Reported measurements

As measured, PrPO4 (P21/c, polycrystal, 323 K) is found to have a thermal conductivity of 3.4 W/(m K).
Pt0.99Ir0.01Sb2 (Pa-3, subtracted, 300 K) was studied experimentally, and its thermal conductivity equals 7.5 W/(m K).
In2Te5 (C2/c, in the basal plane, subtracted, 300 K) was studied experimentally, and its thermal conductivity equals 0.916 W/(m K).
In0.07Ga0.93N (P63mc, 114 nm, along c, 295 K) was studied experimentally, and its thermal conductivity equals 11 W/(m K).
As measured, ZnCd2Se3 (P63mc, 295 K) is found to have a thermal conductivity of 2.449 W/(m K).
As measured, SrZn2Sb2 (P-3m1, subtracted, 295 K) is found to have a thermal conductivity of 2.18 W/(m K).
CrSb2 (Pnnm, polycrystal, 300 K) was studied experimentally, and its thermal conductivity equals 5 W/(m K).
CoSi (P213, polycrystal, subtracted, 295 K) was studied experimentally, and its thermal conductivity equals 12.5 W/(m K).
GaAs (F-43m, 300 K) was studied experimentally, and its thermal conductivity equals 45 W/(m K).
Y3Ga5O12 (Ia-3d, 300 K) was studied experimentally, and its thermal conductivity equals 9 W/(m K).
As measured, B6As (R-3m, 6-layer polytype, film, 295 K) is found to have a thermal conductivity of 27 W/(m K).
Sm2Zr2O7 (Fd-3m, polycrystal, 100% dense, 295 K) was studied experimentally, and its thermal conductivity equals 2.04 W/(m K).